Reported measurements

- Cr2O3 (R-3c, film, corundum, UV-Vis-IR absorption, 300 K): smallest direct gap (experimental) 3.2 eV
- MoWSe4 (P63/mmc, optical absorption at room temperature): smallest direct gap (experimental) 1.6 eV
- SrErCuSe3 (Cmcm, powder, optical absorption): smallest direct gap (experimental) 2.3 eV
- CuCrO2 (R-3m, film, rhombohedral delafossite, UV-Vis transmission): smallest direct gap (experimental) 3.1 eV
- SnS (Pnma, alpha-SnS, orthorhombic Pnma, spectroscopic ellipsometry, 27 K): smallest direct gap (experimental) 1.4 eV
- Si (Fd-3m, at 300 K, by electroreflectance, on a single crystal): smallest direct gap (experimental) 3.3 eV
- CsBaAsS4 (Pnma, powder, orthorhombic, TlEuPS4 type, UV-vis diffuse reflectance, 300 K): smallest direct gap (experimental) 3.0 eV
- Bi0.901Sb0.099 (R-3m, temperature-dependent resistivity): smallest direct gap (experimental) 0.015 eV
- GaP (F-43m, film, zinc blende, spectroscopic ellipsometry, 300 K): smallest direct gap (experimental) 2.8 eV
- Ga1.5Fe0.5O3 (C2/m, film, optical transmission): smallest direct gap (experimental) 3.7 eV
- CdF2 (Fm-3m): smallest direct gap (experimental) 8.7 eV
- CuSCN (R3m, film, rhombohedral beta-CuSCN, UV-vis absorption): smallest direct gap (experimental) 3.8 eV